What is the gap of ZrSiO4? It is 6.5 eV.

The gap in Be2SiO4 amounts to about 8.5 eV.